Band gap
- Mn0.5Cd0.5S: 2.24 eV
- copper cadmium tin selenide (Cu2CdSnSe4): 0.94 eV
- RbCdCO3F: 5.35 eV
- Cd0.277Hg0.723Te: 0.2 eV
- CsCdDySe3: 2.57 eV
- Eu(CdSb)2: 0.52 eV